Reported measurements

ErVO4 (I41/amd) by measurement -> elastic constant C33 313 GPa